It takes 0.26 eV to lift an electron across the energy gap of RuSi. What is the energy gap of LaPtSi? It has none, as it is a metal. URu₂Si₂ is metallic, so its energy gap is 0 eV. For KYbSiS₄, E_g = 2.34 eV.